YBa2Cu3O6 is a semiconductor. Its bandgap is 1.7 eV.

YNi5 has a bandgap of 0 eV. It is a metal.

Take the bandgap of Ba3Y4O9 to be 5.59 eV.

Eg(Ba2YTaO6) = 4.6 eV.

Pt2Y3 is a metal (Eg = 0 eV).

For Ge5Ir3Y2, the bandgap is zero.